What is the bandgap of GdTe? It has none, as it is a metal. The bandgap in Gd3Ga3Al2O12 amounts to 5.96 eV. CsCdGdSe3 has a bandgap of approximately 2.6 eV. Take the bandgap of Gd2FeSbO7 to be about 2.15 eV.